Table 4. Band gap of some solids
Material	E_g (eV)
Li₅AlSe₄	3.65
AlBMo	0
MnAlGe	0
Ca₁₂Al₁₄O₃₃	7.0
Al	0
CuAlGaO₄	1.87
CaMg₂AlN₃	3.54
CeRhAl₄Si₂	0
BaAl₂O₄	5.8
AgAlTe₂	2.27